Fe0.78Mn0.17Al0.035C0.014 (Fm-3m, fcc austenite, 300 K): intrinsic stacking fault on {111} of austenite, from mean square strain versus stacking fault probability by measurement -> value 19.3 mJ/m^2
GaP (F-43m, film): Energy cost per area of an extrinsic stacking fault in zinc-blende GaP, which puts two non-adjacent (111) bilayers in wurtzite-type stacking (positive: zinc blende is lower in energy; +/- 3). A planar-fault energy, not a bulk transition enthalpy by measurement -> value 40.5 mJ/m^2